It takes 0.3 eV to lift an electron across the bandgap of Al2Ru.

What is the bandgap of Y3Ru4Ge13? It has none, as it is a metal.

Ruthenium monosilicide's bandgap is around 0.26 eV.

The valence and conduction bands of Sr(RuO3)2 are separated by 0.4 eV.

The valence and conduction bands of Ru2Ge3 (high-temperature) are separated by about 0.34 eV.

RuAsS's bandgap is 1.2 eV.

LaRuSi3 is a metal, with no bandgap.

What is the bandgap of RuSb2Te? It is approximately 1.2 eV.

Eg(Ru2Si3 (orthorhombic)) = 1.08 eV.

Mo3Ru is a metal, with no bandgap.